The gap is 1.37 eV for Na3InP2, 1.1 eV for scandium monophosphide, 0.34 eV for cobalt diphosphide, 3.44 eV for InPS4, 1.6 eV for BaGe7P12 and 2.1 eV for zinc silicon diphosphide (ZnSiP2).